For Rh2Y3, the band gap is zero.

CeRhIn5 is a metal (E_g = 0 eV).